Take the band gap of SrZnSnS4 to be around 2.83 eV.

Take the band gap of Ba3In2O5Cu2S1.5Se0.5 to be approximately 1.65 eV.

The band gap is 3.6 eV in Na2Zn2S3, against 1.34 eV in Cu0.8Ag0.2In5S8.